Task: give the experimental result for Zn2In2S5 (P63mc, powder, diffuse reflectance).
Answer: band gap 2.61 eV

Q: What band gap has been measured for Cu1.85Zn0.66Cd0.44SnS4.1 (I-4, quantum efficiency edge)?
A: 1.41 eV.

Task: give the experimental result for La3Ga5SnO14 (P321, UV-vis absorption edge).
Answer: band gap 4.6 eV

Q: What band gap has been measured for Gd2MoO6 (C2/c, powder, absorption edge from reflection spectrum)?
A: 3.28 eV.